In the laboratory, LiCo0.95Cd0.05O2 (R-3m) shows a unit cell of c = 14.062 Å.
According to lab measurements, Bi9AuBr9 (P21/c) has a unit cell of 31.11 Å³ per atom.
In the laboratory, Tl2Hg3Te4 (C2/c, 293 K) shows a unit cell of 31.42 Å³ per atom.
According to lab measurements, Sc2BC2 (I4/mmm) has a unit cell of a = 3.326 Å, c = 10.674 Å.